Laboratory data

Q: What unit cell has been measured for C10H8I4N2Pd (P21/c, 150 K)?
A: a = 7.905 Å, b = 12.629 Å, c = 8.764 Å.